Table 1. Band gap of some solids
Material	E_g (eV)
Hg₃Te₂I₂	1.93
Hg₃Se₂Br₂	2.22
Cs₂Hg₃S₄	2.81
HgI₂ (tetragonal)	2.13
Hg	0
Tl₂Hg₃Te₄	0.9